Bandgap
- Zn₃In₂S₆: 2.81 eV
- NaSbTe₂: 0.47 eV
- ZnSb₂O₆: 3.38 eV
- Ba₂GdSbO₆: 4.46 eV